Table 7. Band gap of some solids
Material	$E_g$ (eV)
Tl2Sn2S5	1.17
Cu1.10Ga1.09Ge0.91S4	2.49